RbPb2Br4I exhibits a bandgap of approximately 2.94 eV.

E_g(cadmium(II) iodide) = 3.5 eV.

Cs2TiI2Br4 is a semiconductor with a bandgap of around 1.38 eV.

CuTeI has a bandgap of approximately 1.4 eV.

Antimony telluride iodide and BiOBr0.625I0.375 have bandgaps of 1.28 and 1.84 eV, respectively.

E_g(potassium iodide (KI)) = 6.2 eV.

The valence and conduction bands of bismuth telluroiodide are separated by approximately 0.38 eV.

The accepted value for the bandgap of AgH3C4IN is 2.92 eV.

Chromium(III) iodide is a semiconductor with a bandgap of 1.2 eV.